Bi₂GaNbO₇
Forbidden gap: 2.75 eV

Cd₂BiVO₆
Forbidden gap: 2.78 eV

Bi₃Sr
Forbidden gap: 0 eV

BiS₂
Forbidden gap: 1.1 eV